Al4SiO8 (E_g = 7.7 eV) is an insulator. Ca3Ti2O7's band gap is approximately 3.94 eV. For La4Ti3O12, E_g = 3.9 eV. Take the band gap of CeTi2O6 to be 2.7 eV.